Bandgap
- In2Mo15Se19: 0 eV
- Na0.75Cu0.25In5S8: 1.85 eV